Another example is TlBr, with a forbidden gap of 2.68 eV.

Hg3Te2Br2's forbidden gap is 2.7 eV.

The valence and conduction bands of K2TeBr6 are separated by about 2.17 eV.

How wide is the forbidden gap in BiOBr? It's 2.75 eV.